The band gap is 0 eV for UCu₂Sn, 0 eV for UCuSn, 0 eV for MnU₆, 0 eV for UTeO, 0 eV for UFe₂Si₂ and 3.65 eV for Lu0.5Nd0.5VO4.